For LaTaON2, the band gap is approximately 2.0 eV.

Going from LaTa3O9 to SrSnO3, the band gap rises from 3.87 eV to 4.16 eV.

Ba2ScSbO6 is a wide-gap material. Its band gap is 4.2 eV.

La4Ge3S6O6 is characterized by a band gap of around 3.67 eV.

TbCrO3 is a wide-gap material whose band gap is 3.27 eV.